WS2 and Cu2WO4 have forbidden gaps of 1.35 and 1.97 eV, respectively. With a forbidden gap of 3.65 eV, Gd3WO6Cl3 is a wide-gap material. AgIn(WO4)2 has a forbidden gap of approximately 3.12 eV. W is a metallic conductor, and has no forbidden gap. Sr2CaWO6 is known to have a forbidden gap of 3.6 eV. The valence and conduction bands of Ba2NiWO6 are separated by 3.2 eV. CsTaWO6 is a wide-gap material whose forbidden gap is around 3.5 eV. WP is a metal (Eg = 0 eV). W3Os has no forbidden gap: it is a metal.